The conduction band of Cu3TaS4 lies around 2.75 eV above its valence band.

The band gap of TaTe2 is 0 eV, as it is metallic.

CrTa3S6 is a metal (Eg = 0 eV).

For TaBe12, the band gap is zero.